The band gap is 2.0 eV for BiO2 and 2.17 eV for Li2MnO3.